LaZrO2N
Band gap: 2.8 eV

LaIrGe3
Band gap: 0 eV

LaSb
Band gap: 0 eV

La2Se3
Band gap: 2.3 eV